Forbidden gap
- thorium(IV) nitride (Th₃N₄): 1.7 eV
- Sr₂Si₅N₈: 4.68 eV
- titanium(IV) nitride (Ti₃N₄): 0.93 eV
- manganese germanium nitride: 2.5 eV
- Ca₅Sb₂(NH)₂: 1.88 eV
- Sr3.00N0.97O0.050Bi1.060: 0.89 eV